The bandgap of NaMo₆S₈ is 0 eV, as it is metallic. For Na₆Pb₃(PS₄)₄, the bandgap is 2.7 eV. For NaSbS₂, the bandgap is 1.73 eV. The bandgap of Bi0.5Na0.5TiO3 is about 3.3 eV.